The band gap of RbC8 is 0 eV, as it is metallic.

Going from C26H16 to RbPbCO3F, the band gap rises from 1.4 eV to 4.1 eV.

Rb3Bi2Br9's band gap is 2.62 eV.